Band-gap energy
- ErPdSb: 0.28 eV
- IrAsSb: 0.4 eV
- Gd1.05Sc0.95Se3: 1.2 eV
- PdSc: 0 eV
- Sc: 0 eV
- ScPdSb: 0.23 eV
- Y3Sc2Al3O12: 6.0 eV
- ZnSc2S2.8Se1.2: 1.83 eV
- NaSc(SeO3)2: 5.5 eV
- Ba3Sc2Cu2Se2O5: 3.09 eV